Ca6Sb0.94Bi1.06N2 is characterized by a band gap of about 1.1 eV. The valence and conduction bands of TlBiP2Se6 are separated by 1.23 eV. SrPd2Bi2 is a metallic conductor, and has no band gap. For Cs3Bi0.96Sb1.04Br9, the band gap is about 2.47 eV. The band gap of Bi2W2O9 is 3.0 eV. How wide is the band gap in BiB2O4F? It's around 4.43 eV. BiI0.3Br0.7 and KPbBiSe3 have band gaps of 0.2 and 0.58 eV, respectively. CuBi(PSe3)2 is a semiconductor whose band gap is 1.2 eV. Cs3Sb1.48Bi0.52Cl9 is a semiconductor whose band gap is about 2.83 eV.